Bandgap
- NdZnAsO: 1.9 eV
- Nd3WO6Cl3: 3.66 eV
- NdO: 0 eV
- NdVO4 (zircon): 3.72 eV
- NdHfO2N: 3.4 eV
- NdFeO3: 2.06 eV